The band gap of MnU6 is 0 eV, as it is metallic.

Mn3B4 is a metal, with no band gap.